GaPt is a metal, with no band gap.

Take the band gap of Y3GaO6 to be approximately 5.49 eV.

It takes around 2.11 eV to lift an electron across the band gap of Cu0.735Ga0.71Ge0.285S2.

UPtGa5 has a band gap of 0 eV. It is a metal.

GaP (Eg = 2.26 eV) is a semiconductor.

Zn3Ga2Te6 is known to have a band gap of 1.53 eV.

With a band gap of about 2.73 eV, InGaS3 is a semiconductor.

The conduction band of CdGa2S4 lies approximately 3.44 eV above its valence band.

In0.82Ga0.18As has a 0.54 eV band gap.

How wide is the band gap in Ca2GeGa2S6O? It's around 3.15 eV.